Cs4HgSe4HO0.5 is a semiconductor. Its band gap is about 1.7 eV.

YMn₂O₅ and Ag₂CrO₄ have band gaps of 1.21 and 1.8 eV, respectively.

BaNbO(IO₃)₅ possesses a band gap of 3.64 eV.

The conduction band of PbVO₂(SeO₃)F lies 2.69 eV above its valence band.

The band gap of ScNbO₄ is approximately 4.8 eV.

Cs₂O is a semiconductor whose band gap is around 2.0 eV.

PdCoO₂ is a metallic conductor, and has no band gap.

The band gap is 3.0 eV in MoO₃, against 2.15 eV in BaPd(SeO₃)₂.